What is the band gap of MnPSe₃? It is around 2.27 eV.

Another example is Mn₄Si₇, with a band gap of approximately 0.6 eV.

How wide is the band gap in MnO₂ (β)? It's 0.26 eV.

MnSi is a metallic conductor, and has no band gap.

UMn₂ is a metallic conductor, and has no band gap.

The conduction band of La₂MnNiO₆ lies 1.4 eV above its valence band.

Mn₃P is a metal (Eg = 0 eV).

NiMn is a metal (Eg = 0 eV).

Consider Sm₂Mn₃Sb₄S₁₂, which has a band gap of about 1.5 eV.

The band gap of MnTa₃S₆ is 0 eV, as it is metallic.